Gap
- Cd4GeSe6: 1.77 eV
- Cd0.9766Zn0.0234Te: 1.51 eV
- Cu2CdGeS2.4Se1.6: 1.75 eV
- Cd2BiVO6: 2.78 eV
- Cd2P3I: 1.74 eV
- CdTiO3: 2.8 eV